Experimental results

Q: What unit cell has been measured for C46H32 (Pna21, 200 K)?
A: a = 16.89 Å, b = 7.49 Å, c = 24.74 Å.

Q: What unit cell has been measured for InAu3 (Pmmn)?
A: a = 4.75 Å, b = 5.86 Å, c = 5.17 Å.

Task: give the experimental result for NaH9C4O7 (P-1, 25 K).
Answer: unit cell 9.5 Å³ per atom

Q: What unit cell has been measured for CsSnBr3 (Pm-3m, film)?
A: a = 5.81 Å.

Task: give the experimental result for TbCBr (C2/m).
Answer: unit cell a = 7.01 Å, b = 3.8 Å, c = 9.95 Å

Q: What unit cell has been measured for Ge3Bi2Te6 (R3m, powder)?
A: c = 62.63 Å.

Task: give the experimental result for Pr5Si3N9 (Cmce, 293 K).
Answer: unit cell a = 10.51 Å, b = 11.24 Å, c = 15.77 Å, 13.7 Å³ per atom

Task: give the experimental result for SrLiP3O9 (P-1, 296 K).
Answer: unit cell 12.4 Å³ per atom

Q: What unit cell has been measured for HfN1.33 (Fm-3m)?
A: a = 4.51 Å.

Task: give the experimental result for Mo4.5Re0.5Si3 (I4/mcm, tetragonal D8m (W5Si3 type), 300 K).
Answer: unit cell a = 9.62 Å, c = 4.9 Å

Q: What unit cell has been measured for TiN (Fm-3m)?
A: a = 4.24 Å, 9.5 Å³ per atom.

Q: What unit cell has been measured for Mo2FeB2 (P4/mbm, powder)?
A: a = 5.78 Å, c = 3.15 Å.

Task: give the experimental result for NaMn0.5Sn1.5O4 (Pnma, 298 K).
Answer: unit cell a = 9.48 Å, b = 3.14 Å, c = 11.2 Å

Task: give the experimental result for VNiSi (Pnma, powder).
Answer: unit cell c = 6.9 Å

Q: What unit cell has been measured for Cs4Sn2Au7 (R-3m)?
A: a = 6.84 Å, c = 29.23 Å, 30.4 Å³ per atom.

Q: What unit cell has been measured for CuIr2Te0.1S3.9 (Fd-3m, cubic spinel, 300 K)?
A: a = 9.85 Å.

Task: give the experimental result for RbSmO2 (R-3m).
Answer: unit cell a = 3.6 Å, c = 19.55 Å, 18.2 Å³ per atom

Q: What unit cell has been measured for Li2MgAg (Fm-3m)?
A: a = 6.61 Å.

Task: give the experimental result for Mn3Co2O8 (Pmn21).
Answer: unit cell a = 5.74 Å, b = 4.92 Å, c = 9.36 Å, 10.2 Å³ per atom

Task: give the experimental result for K2PdCl6 (Fm-3m).
Answer: unit cell a = 9.74 Å, 25.7 Å³ per atom

Q: What unit cell has been measured for C8H10K2N2Zn (C2/c, 170 K)?
A: 14.1 Å³ per atom.

Task: give the experimental result for C3H2O3N (P21/c, 293 K).
Answer: unit cell 10.3 Å³ per atom

Task: give the experimental result for Zn4B6SeO12 (I-43m, 300 K).
Answer: unit cell a = 7.68 Å, 9.9 Å³ per atom

Task: give the experimental result for Y2WO6 (P212121).
Answer: unit cell a = 5.22 Å, b = 9.03 Å, c = 9.91 Å, 13.0 Å³ per atom